CuAlBr₄ has a 4.39 eV bandgap. The accepted value for the bandgap of Cs2SnCl2.35Br3.65 is 3.4 eV.